La₄Ti₃O₁₂
Energy gap: 3.9 eV

LaS1.86Se0.14
Energy gap: 2.5 eV

LaAg
Energy gap: 0 eV

CaLa₄Ti₄O₁₅
Energy gap: 3.79 eV

LaZrO₂N
Energy gap: 2.8 eV

La₃Se₄Cl
Energy gap: 1.75 eV

LaPt
Energy gap: 0 eV

LaRh₅
Energy gap: 0 eV

LaMg0.6667Ta0.3333O3
Energy gap: 4.6 eV

LaF₃
Energy gap: 9.7 eV